Tantalum hemicarbide (Ta₂C) is a metal, with no band gap. Naphthalene possesses a band gap of around 5.0 eV. Lanthanum carbide (LaC₂) is a metal (E_g = 0 eV). What is the band gap of plutonium sesquicarbide (Pu₂C₃)? It has none, as it is a metal. What is the band gap of C₇H₈N₂O₂? It is approximately 2.49 eV. CeRh₃C is a metal (E_g = 0 eV). YFe₂SiC is metallic, so its band gap is 0 eV. Niobium indium carbide (Nb₂InC) has a band gap of 0 eV. It is a metal. What is the band gap of columbium carbide? It has none, as it is a metal. Diyttrium tricarbide is metallic, so its band gap is 0 eV.